Cr₂B is a metallic conductor, and has no forbidden gap. The valence and conduction bands of AgCrO₂ are separated by around 1.68 eV. Eg(Ba₂Cr₄GeSe₁₀) = 0.64 eV. Bi₂CrO₆ exhibits a forbidden gap of about 2.05 eV. Consider CrSb₂, which has a forbidden gap of approximately 0.16 eV. CrNbO₄ is a semiconductor. Its forbidden gap is 2.39 eV. CrSi₂ exhibits a forbidden gap of approximately 0.35 eV. Cr₂S₃ is a semiconductor. Its forbidden gap is 0.9 eV. The valence and conduction bands of CuCrO₂ are separated by 3.2 eV. Cr₃Rh is metallic, so its forbidden gap is 0 eV.